Some typical values of the gap are 1.8 eV for Hg2Nb2O7, 0 eV for NbGe2, 4.04 eV for Sr5Nb4O15 and 3.6 eV for Na2Nb4O11.